The band gap is 0 eV for LaSn₃, 1.4 eV for La₂MnNiO₆, 3.6 eV for CsLaGeS₄, 4.5 eV for LaN₅Si₃, 0 eV for LaSi₅ and 2.4 eV for KCuLa₂S₆.